| Crystal | Band-gap energy (eV) |
|---|---|
| K0.5Bi0.5TiO3 | 3.01 |
| C14H14N2O2 | 2.5 |
| strontium orthovanadate | 3.75 |
| lithium metaniobate | 4.0 |
| aluminum phosphate (AlPO4) | 8.1 |
| bismuth iron chromium oxide (Bi2FeCrO6) | 1.5 |